How wide is the bandgap in Pb0.9Cd0.1I2? It's 2.4 eV. The bandgap of CdO is approximately 0.84 eV.